C22H18NPCuI has a band gap of 2.3 eV. K4GeP4S12 is a semiconductor. Its band gap is around 3.0 eV. For Ga0.2In0.8P, the band gap is approximately 1.54 eV. LaRu4P12 has a band gap of 0 eV. It is a metal. For Pb3P2S8, Eg = 2.4 eV. Rb6(PS5)(P2S10) is a semiconductor whose band gap is about 2.3 eV. How wide is the band gap in Cu6PS5Cl? It's 2.22 eV. SrSn(PO4)2 (Eg = 3.76 eV) is a wide-gap material. How wide is the band gap in osmium diphosphide? It's 1.2 eV. Germanium phosphide has a 0.9 eV band gap.